| Compound | $E_g$ (eV) |
|---|---|
| Ba3LaNb3O12 | 4.07 |
| La3NbO7 | 3.9 |